For YCo₃B₂, the band gap is zero.

Cobalt diphosphide (CoP₂) ($E_g$ = 0.34 eV) is a narrow-gap material.

CoTeO₄ is characterized by a band gap of around 2.42 eV.

How wide is the band gap in lithium cobalt phosphate (LiCoPO₄)? It's about 4.6 eV.

Cobalt triantimonide (CoSb₃) has a band gap of approximately 0.23 eV.

UCoGa₅ is a metal, with no band gap.

Ba₂CoO₂Ag₂Se₂ exhibits a band gap of 1.49 eV.

LuCo₂ has no band gap: it is a metal.

The band gap of cobalt metal (Co) is 0 eV, as it is metallic.

The band gap of FeCo is 0 eV, as it is metallic.